It takes around 1.8 eV to lift an electron across the forbidden gap of AgIn5S8. NbS2 has no forbidden gap: it is a metal. Take the forbidden gap of Tl2In2SeS3 to be 2.19 eV. It takes around 1.92 eV to lift an electron across the forbidden gap of KAgCdS2. $E_g$(Cu2CdSnS4) = 1.38 eV. Tl2S is known to have a forbidden gap of around 1.2 eV.